Reported measurements

| formula | elastic constant C12 [GPa], experimental |
|---|---|
| GaN0.99O0.01 (P63mc, doped, wurtzite, 293 K) | 136.7 |
| Mn2SiO4 (Pnma) | 91.7 |
| GeO2 (P3121) | 25.1 |
| Zn4B6O13 (I-43m) | 137.6 |
| SrCO3 (Pnma) | 38 |
| CsCaF3 (Pm-3m) | 25.3 |
| GaAs (F-43m, 300 K) | 53.72 |
| Si(NiO2)2 (Fd-3m, 293 K) | 155 |
| YAg (Pm-3m, 300 K) | 54 |
| Cs2AgBiBr6 (Fm-3m) | 17.63 |
| FeF2 (P42/mnm, 1.5 K) | 98.72 |
| Ni (Fm-3m, 0 K) | 150.8 |
| CaWO4 (I41/a, 4.2 K) | 65.9 |
| Ca3TaGa3Si2O14 (P321, 296 K) | 74.6 |
| ZnS (P63mc) | 66.3 |
| Li (Im-3m) | 11.7 |
| Na0.968Ca0.032Al0.968Mg0.032Si2O6 (C2/c) | 84 |
| Fe0.612Ni0.388 (Fm-3m) | 109 |
| NiAl (Pm-3m) | 137 |
| Bi12SiO20 (I23, 295 K) | 28 |
| Ni (Fm-3m) | 155 |
| SrMoO4 (I41/a) | 62 |
| Sb (R-3m, 295 K) | 30.9 |
| FeF2 (P42/mnm, 298 K) | 92.75 |
| NbO2 (I41/a, 295 K) | 93 |
| BaTiO3 (P4mm) | 179 |
| Tb (P63/mmc, 295 K) | 24.65 |
| FeCO3 (R-3c, by Brillouin spectroscopy) | 112 |
| PbF2 (Fm-3m, at room temperature) | 47.1 |
| Y (P63/mmc) | 29 |
| Pb (Fm-3m, 300 K) | 42.29 |
| Ne (Fm-3m, 24.3 K) | 0.74 |